How wide is the band gap in Ca₆SiGeO₂? It's 0.84 eV.

SrAlSiH (Eg = 0.63 eV) is a semiconductor.

Consider Li₂PbSiS₄, which has a band gap of about 2.51 eV.

UPd₂Si₂ is a metallic conductor, and has no band gap.

How wide is the band gap in BaGa₂SiSe₆? It's about 2.88 eV.

Ce₂SiS₅ is a semiconductor with a band gap of approximately 2.34 eV.